Experimental results

## ZrTl4Se4 (P-1, 296 K)
Measured results
unit cell: 28.50 Å³ per atom

## Mo (Im-3m)
Measured results
unit cell: a = 3.147 Å, 15.59 Å³ per atom

## Ti0.91Hf0.09Ni1.04Sn (F-43m, half-Heusler cubic)
Measured results
unit cell: a = 5.95 Å

## Lu2Zn17 (R-3m)
Measured results
unit cell: a = 8.922 Å, c = 13.102 Å